Table 3. Band gap of some solids
Material	E_g (eV)
Bi₂Zr₂O₇	2.27
TiSnO₃	1.82
BaZr0.8Sn0.2O3	4.5
NiOOH	1.75